Reported measurements

formula, source, value [eV/GPa]
"GaSe (P-6m2, epsilon (2H) layered polytype, 294 K): indirect gap (Gamma to M)", experimental, -0.12